Some typical values of the bandgap are 3.55 eV for BaNb2P2O11 and 0 eV for OsNb.